EuCo2P2 is metallic, so its band gap is 0 eV.

EuC4O4 has a 2.64 eV band gap.